Reported measurements

composition	Vickers hardness (measured) [GPa]
ReB2 (P63/mmc)	26.6
Ru0.89Os0.08Ir0.03As2 (Pnnm, load 0.49 N)	10.6
TiAl3 (I4/mmm)	3.57
Cu3BiS3 (P212121, load 0.98 N)	1.81